The conduction band of Sn0.97Ni0.03O2 lies 3.76 eV above its valence band. With a band gap of 1.95 eV, BaSrTa2(NO2)2 is a semiconductor. The conduction band of CoTiO3 lies 2.25 eV above its valence band. What is the band gap of ReO3? It has none, as it is a metal.